The band gap is 3.14 eV for sodium nitrite, 4.3 eV for Na2Ta4O11, 0 eV for NaAg2 and 2.48 eV for NaInS0.5Se1.5.